The bandgap of PbO (tetragonal) is 1.9 eV.

KPbBiSe3 is characterized by a bandgap of around 0.58 eV.

The bandgap in PbS0.5Se0.5 amounts to 0.33 eV.

Pb4SeBr6 is characterized by a bandgap of 1.6 eV.

For Pb3MgNb2O9, the bandgap is around 3.41 eV.

Pb0.93Sn0.07Te (E_g = 0.16 eV) is a narrow-gap material.

PbGa2GeS6's bandgap is approximately 2.37 eV.

LaPb3 has no bandgap: it is a metal.

With a bandgap of about 3.9 eV, Pb2WO5 (C2/m) is a wide-gap material.

Take the bandgap of La2PbSe4 to be about 1.26 eV.